SnS1.4Se0.6
Band gap: 1.65 eV

CsInSnS4
Band gap: 2.92 eV

PdSSe
Band gap: 0.65 eV

Cu2WS4
Band gap: 2.1 eV